| Compound | $E_g$ (eV) |
|---|---|
| Y2Cl3 | 1.14 |
| Re2Y | 0 |